The conduction band of tetraarsenic tetrasulfide lies around 2.5 eV above its valence band.

Pb19As26S58's band gap is 1.59 eV.

Iron diarsenide possesses a band gap of 0.2 eV.

Take the band gap of SmZnAsO to be around 1.9 eV.

What is the band gap of CaCsFe4As4? It has none, as it is a metal.

The conduction band of Ga0.878In0.122As0.113Sb0.887 lies about 0.58 eV above its valence band.